PbO (tetragonal)
Band-gap energy: 1.9 eV

Mg3Pb3TeP2O14
Band-gap energy: 4.96 eV

KPbBiSe3
Band-gap energy: 0.58 eV

Pb0.83Sn0.17Se
Band-gap energy: 0.11 eV

Pb3Ca
Band-gap energy: 0 eV

CuPbAsS3
Band-gap energy: 1.33 eV

Sr1.31Pb0.69GeSe4
Band-gap energy: 1.65 eV

Pb0.8Sn0.2Te
Band-gap energy: 0.2 eV

Pb0.97Ge0.03Se
Band-gap energy: 0.25 eV

La2PbSe4
Band-gap energy: 1.26 eV